Laboratory data

By experiment, one obtains for C16H8ClI4O4S8 (P-1, 293 K) a unit cell of 16.3 Å³ per atom.